Experimental results

Pb2MoO5 (C2/m, optical absorption edge) | experimental | band gap 4.25 eV
CsPb0.5Sn0.5I3 (Pnma, film, optical absorption) | experimental | band gap 1.34 eV
Cs2Pb2(IBr)3 (Pnma, optical absorption, 295 K) | experimental | band gap 2.17 eV
Li2B4O7 (I41cd, surface, (100) face, photoemission and inverse photoemission) | experimental | band gap 8.9 eV
LiIO3 (P63, room-temperature experimental gap) | experimental | band gap 4.0 eV
LaCd3P3 (P63/mmc, powder, hexagonal ScAl3C3-type, diffuse reflectance) | experimental | band gap 0.73 eV
GaSe (P63mc, film, 3 layers, scanning tunnelling spectroscopy (quasiparticle gap), 77 K) | experimental | band gap 2.3 eV
K2Zn3S4 (P2/c, powder, diffuse reflectance) | experimental | band gap 3.7 eV